Mn4Ta2O9
Band gap: 3.5 eV

LiTa3(Bi2O7)2
Band gap: 3.5 eV

TaTe2
Band gap: 0 eV

TaSe2
Band gap: 0 eV

TaS3
Band gap: 0.14 eV

CaTa4O11
Band gap: 4.4 eV